FeTa3S6
Bandgap: 0 eV

Ga3Zr
Bandgap: 0 eV

Ga0.2In1.8Se3
Bandgap: 1.98 eV

Ag0.5Ga0.5Ge0.5Se2
Bandgap: 1.86 eV

TlGaS2
Bandgap: 2.45 eV

Cu0.88Ga0.815Ge0.17S2
Bandgap: 2.15 eV

Ga0.878In0.122As0.113Sb0.887
Bandgap: 0.58 eV

Ga2S3
Bandgap: 2.84 eV

SrGa2S4
Bandgap: 4.4 eV

Ga0.51In0.49P
Bandgap: 1.9 eV